Values from experiment

InN (P63mc, film) | experimental | elastic constant C13 108 GPa
MoPbO4 (I41/a) | experimental | elastic constant C13 52.8 GPa